IrGe has no band gap: it is a metal. For Si0.096Ge0.882Sn0.022, the band gap is 0.74 eV.